Measured properties

FeSi (P213, powder): Increase in density when FeSi changes from the P213 (B20) structure to the CsCl (B2) structure at 30 GPa, from room-temperature pressure-volume data (positive means the CsCl type is denser) | experimental | value 5 %
Cr2FeS4 (Fd-3m): Approximate volume decrease of the cubic spinel phase of FeCr2S4 at its isostructural electronic (Mott) transition, which sets in near 7 GPa on compression (positive means the volume shrinks) | experimental | value 1 %
SnO2 (P42/mnm): Approximate volume change of SnO2 on going from rutile to the cubic fluorite-type high-pressure phase, at the transition pressure (negative means the cubic phase is denser). The cubic phase was indexed as fluorite here and later refined as Pa-3 modified fluorite | experimental | value -8 %
AlNi3 (Pm-3m): Share of Fe atoms that sit on Ni sites (the rest on Al sites) in Ni70Al25Fe5, where 5 at.% Fe is added in place of Ni | experimental | value 72 %
YVO4 (I41/amd, powder): Decrease of the c lattice constant as Sc replaces Y from x = 0 to x = 0.9 in Y0.98-xScxBi0.02VO4 (positive means contraction; about linear in x) | experimental | value 2.2 %
ZrCoH3 (Cmcm, powder): Share of the deuterium atoms that sit on the minority 8e interstitial site with 20% of Co replaced by Ni (ZrCo0.8Ni0.2D3); down from 3.8% without Ni | experimental | value 2.7 %
V3Si (Pm-3n, film, 303 K): Change of the out-of-plane lattice parameter at room temperature, relative to unstrained V3Si (negative = contraction), in a polycrystalline, <210>-textured film held in biaxial in-plane tension by thermal mismatch with oxidized silicon after cooling from 1000 °C. The in-plane strain itself was not measured, and the film is not (001)-oriented | experimental | value -0.3 %
Cu (Fm-3m): Change of the first-to-second interlayer spacing at the Cu(111) surface, relative to the bulk spacing (negative is a contraction) | experimental | value -0.7 %
TaTe4Ir (Pmn21, 295 K): Contraction of the in-plane lattice constant a (chain direction) of TaIrTe4 between ambient pressure and 23.3 GPa of quasi-hydrostatic pressure (not biaxial strain), relative to the ambient value; positive means shorter | experimental | value 4 %
SrO (Fm-3m): Approximate relative volume change (V_B2 - V_B1)/V_B1 of SrO on going from rocksalt (B1) to the CsCl type (B2, Pm-3m) at the transition pressure of 36 GPa; negative means the CsCl type is denser | experimental | value -13 %
PdO (P42/mmc): Size of the volume change (a contraction, given as a positive number) at the first-order transition near 12 GPa from P42/mmc PdO to a tetragonal phase that is likely tetragonally elongated rocksalt (not cubic rocksalt) | experimental | value 1.7 %
BaRuO3 (P63/mmc, 6-layer polytype, powder): Share of the face-sharing dimer sites (4f) occupied by Ti in 6H BaRuO3 with nominally one third of the Ru replaced by Ti; a random distribution would give 33%, so Ti is depleted on this site | experimental | value 17.7 %
Ru (P63/mmc, surface, (100) face, hcp, 430 K): d23 expansion relative to bulk, clean short termination | experimental | value 2.5 %
Mn2O3 (Ia-3, powder): Approximate volume decrease of Mn2O3 on going from cubic bixbyite (Ia-3) to the Cmcm phase, with both phases at about 18.5 GPa and room temperature. Positive means that the Cmcm phase is the smaller | experimental | value 12 %
TiO2 (P21/c, powder): Approximate volume reduction of TiO2 across the high-pressure transition from rutile to the baddeleyite (P21/c) structure, in which Ti coordination rises from six to seven; positive means baddeleyite has the smaller volume | experimental | value 9 %
ZrN (Fm-3m, film): Excess of the stress-free cubic lattice parameter of (Zr,Ti)N solid-solution coatings over Vegard's linear interpolation between ZrN and TiN (positive = larger than Vegard); upper end of the reported range of about 0.4-0.7%, Ti fractions not stated | experimental | value 0.7 %
GaAgO2 (R-3m, 3-layer polytype, powder, 295 K): Relative contraction of the a lattice constant of delafossite AgGaO2 when hydrostatic pressure rises from 1.7 to 9.7 GPa at room temperature (positive means a shrinks) | experimental | value 1.59 %
MoSe2 (P63/mmc, powder): Approximate decrease of the stacking-axis lattice constant c of 2H-MoSe2 between ambient pressure and about 60 GPa, as a percentage of its ambient value (positive means contraction) | experimental | value 15 %
Mn3SnC (Pm-3m, powder, 279 K): Approximate relative jump of the cubic lattice constant, delta a / a, at the first-order magnetic transition (about 279 K); positive means the ferrimagnetic phase is larger than the paramagnetic phase | experimental | value 0.1 %
TiO2 (I41/amd, film): strain along c (negative is contraction) under in-plane tensile strains of 1.67% along a and 1.44% along b | experimental | value -1.57 %
Cu (Fm-3m): Change of the first-to-second interlayer spacing at the Cu(311) surface, relative to the bulk spacing (negative is a contraction) | experimental | value -11.9 %
LaCrGe3 (P63/mmc, 1.6 K): Decrease (positive means a fall) in the magnitude of the internal field at the La site, which is proportional to the ordered Cr moment, from ambient to 2.64 GPa of hydrostatic pressure, not biaxial strain, at 1.6 K in a field along c: about 5% at most, so the Cr moment barely changes | experimental | value 5 %
Cu (Fm-3m): Change of the second-to-third interlayer spacing at the Cu(110) surface, relative to the bulk spacing (positive is an expansion; uncertain by 2.5 percentage points) | experimental | value 0 %
Ca(FeAs)2 (I4/mmm, powder): Decrease of the tetragonal lattice constant c, relative to undoped CaFe2As2, when 8.2% of the Fe is replaced by Co (positive means contraction) | experimental | value 0.4 %
ZnO (Fm-3m, powder): Volume decrease of ZnO on going from wurtzite (B4) to rocksalt (B1), as a percentage of the wurtzite volume, from the ambient-pressure densities of the two phases (positive means rocksalt is denser) | experimental | value 18 %
ZnGeN2 (Pna21, powder): Orthorhombic distortion (b/2 - a/sqrt3)/(a/sqrt3) reached by ZnGeN2 with well-ordered Zn and Ge (Pna21); it rises to this plateau from 0 in the cation-disordered wurtzite structure | experimental | value 2.223 %
MoTe2 (P63/mmc): Relative shortening of the c lattice constant of 2H-MoTe2 from ambient pressure to 45.2 GPa (positive: contraction; quasi-hydrostatic silicone oil medium) | experimental | value 15 %
VRu (Pm-3m): Volume change of equiatomic VRu on going from the cubic CsCl type to the tetragonal low-temperature structure (positive is expansion), nearly independent of temperature between 300 and 110 K | experimental | value 1.4 %
Zr(Fe2Si)2 (P42/mnm, polycrystal): Relative increase of the lattice constant c when 46% of the Si is replaced by Ge (x = 0.46 by EDX), against unsubstituted ZrFe4Si2; positive is expansion | experimental | value 1.2 %
LiH2N (I-4): Relative volume decrease at the pressure-induced transition from tetragonal (I-4) LiNH2 to its high-pressure phase (positive means the volume shrinks) | experimental | value 11 %
Fe2P (P-62m): Approximate relative rise of the ferromagnetic Curie temperature when 10% of the P in Fe2P is replaced by As (Fe2P0.9As0.1), against undoped Fe2P at 217 K; positive means a higher Curie temperature | experimental | value 60 %
Pt (Fm-3m, film): Relative change of the cubic lattice constant when 20 at.% of Pt is replaced by Au, against a pure Pt film; positive means expansion | experimental | value 0.82 %